PuCoGa5
Band gap: 0 eV

CoTeO4
Band gap: 2.42 eV

CeCoSi3
Band gap: 0 eV

KCo2As2
Band gap: 0 eV

Co3B
Band gap: 0 eV

CoP2
Band gap: 0.34 eV

Y3Co
Band gap: 0 eV

CeCo2Si2
Band gap: 0 eV

Co3Th7
Band gap: 0 eV

GdCo9Si4
Band gap: 0 eV